Pd2SnU2 is metallic, so its bandgap is 0 eV.

UPt5 is metallic, so its bandgap is 0 eV.